Experimental results

Sb (R-3m, powder, 295 K): Second-neighbour Sb-Sb distance (three contacts between layers) under a hydrostatic pressure of 2.22 GPa; the value itself, not a change by measurement -> value 3.253 A
CdI2 (R3m, 4-layer polytype): In-plane lattice constant a of CdI2 in the P63mc (4H) stacking, two I-Cd-I layers per cell; the value for that phase itself, not a difference from R3m by measurement -> value 4.25 A
K2PdBr4 (P4/mmm): Pd-halogen bond length, averaged over the shared Br/Cl site, with 44% of the Br in K2PdBr4 replaced by Cl (K2PdBr2.24Cl1.76) by measurement -> value 2.3934 A
MoP (P-6m2, powder, 295 K): Lattice constant a (absolute value) under 60.6 GPa of quasi-hydrostatic pressure (solid neon) at room temperature, still in the WC-type structure; it shrinks from 3.2203 A at 0.8 GPa in the same run by measurement -> value 3.0012 A
SnP (I4mm, nanostructure): Mean nearest-neighbour Sn-P bond length (uncertainty 0.13 A, about three P neighbours per Sn) in nanocrystals of the trigonal (P-3m1) polymorph of SnP by measurement -> value 2.69 A
Ru (P63/mmc, film): In-plane lattice constant a shared by the Fe and Ru layers of a hexagonal (0001) Fe/Ru superlattice, approximate; the layer thicknesses are not given in the abstract by measurement -> value 2.69 A
FePSe3 (R-3): Lattice constant a (hexagonal axes) of R-3 FePSe3 under 4.4 GPa of hydrostatic pressure at room temperature (literature value at ambient pressure: 6.265 A) by measurement -> value 6.0971 A
Mo (Im-3m, surface, (100) face, bcc, 300 K): lateral displacement of top-layer Mo from hollow-site centre along <11> surface directions by measurement -> value 0.13 A
LiCaMgSiN3 (C2/m): Lengthening of the longest site-averaged (Ca,Sr)-N bond of the octahedron (2.748 A without Sr) when 6% of the Ca is replaced by Sr (positive means longer) by measurement -> value 0.008 A
GaAs (F-43m, 10 K): Approximate amount by which In-As bonds are longer than Ga-As bonds within In(x)Ga(1-x)As alloys, x = 0.17 to 0.83 (In-As minus Ga-As) by measurement -> value 0.14 A
VO2 (P42/mnm, nanostructure, 380 K): Lattice constant c of rutile VO2 with a nominal 2% of V replaced by W, at 380 K; larger than the 2.8516 A of undoped rutile VO2 measured at 355 K in the same study by measurement -> value 2.8679 A
In (I4/mmm, powder, 78 K): Lattice constant a of the face-centred tetragonal cell (√2 times the a of the body-centred I4/mmm cell) of indium with 11.003 at.% Pb, at 78 K by measurement -> value 4.567 A
Ag2Te (P21/c, powder): Lattice constant a of the P21/c cell (beta 123.13 degrees) under 2.2 GPa of hydrostatic compression; it shrinks with pressure and is the softest axis by measurement -> value 8.0113 A
Li3P (P63/mmc, powder): Lattice constant a of hexagonal Li3P compressed to 1.54 GPa (the source compares it with an earlier ambient-pressure value of 4.2730 A) by measurement -> value 4.21 A
NaAlSi (P4/nmm, powder, 295 K): Lattice constant c under 0.25 GPa of hydrostatic pressure (compression on all axes, not biaxial strain), the lowest tabulated point of a run in which c shrinks as pressure rises by measurement -> value 7.4 A
LaNbO4 (C2/c, powder, 293 K): Longer tetrahedral (Nb,Sb)-O1 bond length, averaged over Nb and Sb on their shared site, in monoclinic LaNbO4 with 25% of Nb replaced by Sb, at 20 °C by measurement -> value 1.8877 A
Sr4Ti3O10 (I4/mmm, film): Out-of-plane lattice constant c (+/-0.04 A) of a 50 nm (001) Sr4Ti3O10 film epitaxial on LSAT. The substrate imposes biaxial in-plane compression, not uniaxial: nominally about -0.8% (negative is compressive), estimated from the lattice mismatch; the source does not report the film's in-plane lattice constant by measurement -> value 28.24 A
BaTiO3 (Pm-3m, film): Mean interplanar spacing per perovskite cell along the growth direction of a (001) BaTiO3/BaZrO3 superlattice with equal layers, 6.67 nm BaTiO3 and 6.65 nm BaZrO3 (period 13.32 nm, about 16 cells of each); the spacing itself, not a change, lying between bulk BaTiO3 (a 3.992, c 4.036 A) and bulk BaZrO3 (4.192 A) by measurement -> value 4.084 A
BN (P-6m2, film): Interlayer (0002) spacing of a hexagonal BN film doped with 1.21% sulfur, smaller than the 3.37 A of a less well crystallised undoped film grown under the same conditions by measurement -> value 3.33 A
CH6BF4N3 (R3m, 295 K): Lattice constant c (hexagonal axes, perpendicular to the hydrogen-bonded sheets) of R3m guanidinium tetrafluoroborate under a hydrostatic pressure of 0.67 GPa at 295 K; the value itself, not a change by measurement -> value 8.5486 A
FeSe2 (Pnnm): Lattice constant b (Pnnm) under 1.7 GPa at room temperature (5.787 A at ambient pressure) by measurement -> value 5.756 A
In2O3 (Ia-3, film): Distance from Mo substituting for In in In2O3 (about 1% of cations) to its nearest shell of six In atoms, unchanged from the host's In-In distance of 3.36 Å by measurement -> value 3.36 A
TaTe2 (C2/m, 6-layer polytype, film, 1 layer): In-plane lattice constant of monolayer TaTe2 grown in the octahedral 1T phase instead of the bulk's monoclinic C2/m structure (absolute value of the hexagonal 1x1 cell, ±0.02 Å, room temperature; the layer carries a charge-density-wave modulation) by measurement -> value 3.7 A
BaMoO4 (I41/a, film): Out-of-plane lattice constant c of a (001) epitaxial BaMoO4 film on SrTiO3(001), lengthened from 12.8302 A in bulk powder (same study); the authors tentatively attribute this to in-plane stress. The lattice mismatch is compressive (negative biaxial strain), but the film's actual in-plane strain is not reported by measurement -> value 12.921 A
LaNbO4 (C2/c, powder, I2/c setting): Lattice constant a of undoped monoclinic LaNbO4 (0% As, the reference for As substitution, which shortens it) at room temperature, in the body-centred I2/c setting, not the standard C2/c one by measurement -> value 5.5656 A
SiO2 (P3221): Mean Si-O bond length of alpha-quartz under 61.4 kbar of hydrostatic compression; it shortens slightly from 1.6092 A at 1 atm by measurement -> value 1.605 A
GaAs (F-43m): Increase of the lattice-averaged cation-As spacing in Ga(1-x)In(x)As as the In fraction x goes from 0.01 to 0.99, linear in x as in Vegard's law (positive = longer with more In) by measurement -> value 0.17 A
Nb2AlC (P63/mmc, film): Out-of-plane lattice constant c of an epitaxial (0001) Nb2AlC film compressed in plane by MgO(111), longer than the quoted bulk value of 13.888 A (uncertainty 0.027 A; nominal lattice mismatch 4.1%, the strain actually retained was not measured) by measurement -> value 13.96 A
Nb2N (P-31m, film, 24 nm): Out-of-plane (0002) plane spacing (c/2, an absolute length and not a change) of a beta-Nb2N film held in biaxial tension in the (0001) plane by coherent growth on AlN. The in-plane Nb sublattice constant is stretched to about 3.09 A from a quoted bulk 3.055 A. Those two lengths give about +1.1% strain, although the authors state 1.8% tensile by measurement -> value 2.46 A
Mo (Im-3m, film, 39.3 nm): Out-of-plane lattice constant of an epitaxial Mo(001) film under slight biaxial compression in the (001) plane: expanded by 0.4% over the bulk value of 3.147 A. The in-plane strain, about -0.4% (negative is compressive), was inferred from this expansion with a Poisson's ratio of 0.33, not measured separately by measurement -> value 3.161 A
CN (Pnnm): Lattice constant a (longest axis, absolute value) of Pnnm CN under a pressure of 72 GPa by measurement -> value 4.892 A
Fe3Sn2 (R-3m, 295 K): Lattice constant a (hexagonal axes) of R-3m Fe3Sn2 under a hydrostatic pressure of 26 GPa at room temperature (down from 5.3194 A at 1 GPa) by measurement -> value 5.0858 A